The forbidden gap is 1.83 eV for CaFeSeO (Pnma), 0 eV for Ca5C60, 0.87 eV for Ca3SiO, 0.43 eV for Ca5Ga2Sb6, 0 eV for CaPt3P, 2.08 eV for Ca3Fe2Cl2O5, 4.3 eV for Ca2Nb2O7, 4.4 eV for CaS, 0 eV for Ca3PbN and 0.34 eV for CaIrO3.